Values from experiment

| composition | value [GPa], experimental |
|---|---|
| CaS (Fm-3m): Zero-pressure bulk modulus, -V dP/dV, of rock-salt CaS from its measured compression curve, fitted with B' = 4.2 | 64 |
| AuI (P42/ncm, powder, 295 K): Pressure at which tetragonal AuI begins a first-order transition to a denser, tentatively monoclinic phase on compression at room temperature; the transition is complete at 3.8 GPa (pressure without a medium, not biaxial strain) | 1.5 |
| CuWO4 (P-1, powder, triclinic cuproscheelite to monoclinic wolframite-type): onset of triclinic P-1 to wolframite P2/c transition | 10 |
| ZnF2 (P42/mnm, powder, HP1-AgF2-type to cotunnite, 300 K): HP1-AgF2-type (Pca2_1) to PbCl2-type (Pnma), on compression | 44 |
| Sb (Im-3m, powder, Sb-II to body-centred cubic Sb-III): Sb-II to Sb-III (bcc) | 28 |
| PbF2 (Pnma, powder, cotunnite to Co2Si-type, 300 K): onset of continuous isosymmetric cotunnite to Co2Si-type transition | 10 |
| TaTe2 (C2/m): Pressure, on compression, at which a diffraction peak of an unsolved high-pressure phase first appears in TaTe2; below about 21 GPa only the ambient C2/m phase is seen, and it persists beside the new phase to 40 GPa with no jump in lattice constants or volume | 21.3 |
| CdAl2S4 (I-4): Zero-pressure bulk modulus B0 from an equation-of-state fit of cell volume against pressure in the defect chalcopyrite phase (B0' = 4.0) | 44.6 |
| SeO2 (P42/mbc, powder, 295 K): Pressure above which tetragonal SeO2 (P42/mbc) lowers its symmetry to orthorhombic Pbam on compression at room temperature, reversibly and without major change of the cell dimensions or Se coordination | 7 |
| CdCO3 (R-3c, powder, 295 K): Zero-pressure bulk modulus K0 from a second-order Birch-Murnaghan fit (K' fixed at 4) to cell volume against pressure over 0 to 7.6 GPa at room temperature; first of two runs, with V0 fixed at the recovered sample's value | 97 |
| Hf (P63/mmc, 295 K): Pressure at which hcp (alpha) Hf begins to transform to the omega phase on compression at room temperature, in a neon medium | 50.6 |
| CeRuPO (P4/nmm): Approximate critical pressure at which magnetic order (antiferromagnetic by then) vanishes, leaving a paramagnetic ground state | 3 |
| TiClO (Pmmn, powder, 295 K): Linear modulus (inverse linear compressibility) of the in-plane a axis of TiOCl (3.79 A, across the Ti chains) under hydrostatic pressure, not biaxial strain, in the orthorhombic phase below 9.5 GPa at room temperature, uncertainty 30 GPa; positive means the axis shortens under pressure | 590 |
| KH (Fm-3m, 300 K): Pressure at which rock-salt (B1) KH transforms to the CsCl-type (B2) phase on compression at room temperature | 4 |
| SiNi (P213, powder, 300 K): Room-temperature zero-pressure bulk modulus of NiSi in the Pmmn phase, third-order Birch-Murnaghan fit to 44 GPa with K0' = 4.6 (stoichiometric P213 NiSi has 161 GPa with K0' = 5.6) | 162 |
| Ta (Im-3m, 300 K): Zero-pressure isothermal bulk modulus K0 = -V dP/dV of bcc Ta, from a Vinet fit to its volume against hydrostatic pressure over 0-101 GPa at 300 K (V0 fixed at 18.033 A^3/atom, K0' = 3.07 fitted with it, 1986 ruby scale) | 198 |
| CuFeO2 (R-3m, powder, delafossite to monoclinic C2/c): delafossite to C2/c (HP1) | 18 |
| Te (P3121): Pressure above which the band gap of trigonal Te has closed at room temperature, the crystal becoming a semimetal while still in the Te-I structure (the gap shrinks with rising pressure) | 3 |
| Se (R-3m, powder, 295 K): Bulk modulus B0, extrapolated to zero pressure, of a third-order Birch-Murnaghan fit to the volume of beta-Po-type Se against pressure at about 94-120 GPa (with V0 = 20.1 A^3 per atom and B0' = 3.77) | 83 |
| Co3(SnS)2 (R-3m): Approximate pressure (diamond anvil cell compression, not biaxial strain) at which ferromagnetism vanishes, by linear extrapolation of the Curie temperature, which falls from about 174 K at 0.1 GPa; the magnetization also falls monotonically with pressure | 22 |
| Ba2BiSbO6 (R-3, powder): Approximate applied pressure (compression in a high-pressure powder experiment, not biaxial strain) at which rhombohedral R-3 Ba2BiSbO6 transforms to monoclinic I2/m, the octahedral tilt pattern changing from a-a-a- to a0b-b- as pressure rises | 4 |
| Fe4O5 (Cmcm): Pressure (compression positive) at which the transport gap of Cmcm Fe4O5 closes and it turns metallic at room temperature; the activation energy falls gradually above about 50 GPa | 88 |
| CaCuO2 (P4/mmm, 295 K): Approximate pressure of a hump (local maximum) in the room-temperature electrical resistance of infinite-layer CaCuO2 with increasing pressure, after the drop at 3-6 GPa (the authors ascribe it to an electronic transition, with the crystal structure retained) | 12 |
| Ba(AsPd)2 (I4/mmm, powder, 295 K): Pressure of the first discontinuity in the lattice parameters of BaPd2As2 on compression at room temperature in silicone oil; the symmetry stays I4/mmm and the lattice is much less compressible above it | 12 |
| LaGaO3 (R-3c): Approximate pressure of the orthorhombic (Pbnm) to rhombohedral (R-3c) transition of LaGaO3 with 12% of La replaced by Nd, up from 2.2 GPa in the undoped crystal | 7.8 |
| BaLiF3 (Pm-3m): Zero-pressure bulk modulus of cubic BaLiF3, from the fall of its cell volume with pressure measured by x-ray diffraction up to about 50 GPa | 75.9 |
| BN (R3m): Elastic constant C44 of BN in the P63/mmc structure (hBN, AA' stacking) at room temperature; the value of that phase itself, not a difference from R3m | 7.7 |
| InCuSe2 (I-42d, powder): Pressure of the irreversible transition of CuInSe2 from chalcopyrite to the cubic NaCl-type phase, on increasing pressure | 7.6 |
| Na2Mg(CO3)2 (R-3): Zero-pressure bulk modulus from the fall of cell volume under hydrostatic pressure up to about 6 GPa at room temperature (second-order Birch-Murnaghan fit, K' fixed at 4, V0 = 347.1 A^3) | 68.6 |
| TiC (Fm-3m, film): Hardness of an epitaxial TiN(001)/TiC0.5(001) superlattice at a bilayer period of 6 nm, where it is enhanced in a series of periods from 1.5 to 30 nm; 1.4 times that of pure TiN and 1.1 times that of the pure carbide (the carbide layers are carbon-deficient) | 34 |
| UAlCo (P-62m): Critical compressive uniaxial stress along c (which shortens c and stretches the (0001) plane equally in all directions; not a directly applied biaxial strain) above which paramagnetic UCoAl orders ferromagnetically in zero field, from a power-law fit of the Curie temperature against stress; compression is counted positive | 0.026 |
| SnTe (Fm-3m, 295 K): Pressure at which SnTe, rocksalt at ambient pressure, transforms to the CsCl-type (Pm-3m) phase on compression at room temperature; it is reached from intermediate orthorhombic Cmcm/Pnma phases that form at about 3 GPa, not directly from rocksalt | 23 |